CsCdDySe₃ has a wider forbidden gap (2.57 eV) than LaErS₃ (1.6 eV). Another example is Dy₂Mo₂O₇, with a forbidden gap of 0.17 eV. DyOBr's forbidden gap is approximately 5.41 eV. What is the forbidden gap of DyBi? It has none, as it is a metal. DyOCl exhibits a forbidden gap of 5.72 eV. Dy₂O₃ is a wide-gap material whose forbidden gap is 5.0 eV. DyV₂BiO₈'s forbidden gap is around 2.66 eV. How wide is the forbidden gap in DyNiSb? It's around 0.13 eV. Dy is a metal (Eg = 0 eV).